C6H6 (Pbca) by measurement -> heat of fusion 9.95 kJ/mol
H2 (P63/mmc, for parahydrogen) by measurement -> heat of fusion 0.117 kJ/mol
LiBH4 (P63mc) by measurement -> heat of fusion 7.56 kJ/mol
Cl3OP (Pna21) by measurement -> heat of fusion 13.1 kJ/mol